Consider NaInS1.5Se0.5, which has a bandgap of 2.89 eV.

$E_g$(EuSe) = 1.8 eV.

The valence and conduction bands of CuIn5Se8 are separated by 1.32 eV.

The valence and conduction bands of MnCu2GeSe4 are separated by approximately 1.48 eV.

For ZnCdSe2, $E_g$ = 2.1 eV.

CuCrSnSe4 has a bandgap of around 0.5 eV.